By experiment, one obtains for Ba2Co(BO2)6 (R-3) a unit cell of a = 7.07 Å, c = 16.74 Å.

By experiment, one obtains for Cd2P3Cl (Cc) a unit cell of 22.1 Å³ per atom.

By experiment, one obtains for Sc2CrB6 (Pbam) a unit cell of a = 8.79 Å, b = 11.05 Å, c = 3.3 Å, 8.9 Å³ per atom.

By experiment, one obtains for Co3Se4 (C2/m) a unit cell of 16.4 Å³ per atom.

Measurements on C12H8N (P-1, 293 K) yield a unit cell of 10.5 Å³ per atom.

By experiment, one obtains for Ba0.95Bi0.05Ti0.8Fe0.2O3 (P4mm, tetragonal perovskite) a unit cell of a = 4.01 Å, c = 4.02 Å.

By experiment, one obtains for PbCN2 (Pna21) a unit cell of a = 5.55 Å, b = 11.73 Å, c = 3.87 Å, 15.7 Å³ per atom.

By experiment, one obtains for C7H6N4O4 (P-1, 100 K) a unit cell of 10.1 Å³ per atom.

By experiment, one obtains for Dy3CoGaS7 (P63, powder) a unit cell of a = 9.53 Å.

By experiment, one obtains for BaV4As4O19 (Pnma) a unit cell of a = 17.54 Å, b = 7.62 Å, c = 11.06 Å, 13.2 Å³ per atom.

By experiment, one obtains for Li1.15Ni0.375Ti0.375Mo0.1O2 (Fm-3m, powder, cation-disordered rocksalt) a unit cell of a = 4.14 Å.

Measurements on TbMnO3 (Pnma, orthorhombic perovskite, Pbnm setting) yield a unit cell of a = 5.3 Å, b = 5.85 Å, c = 7.4 Å.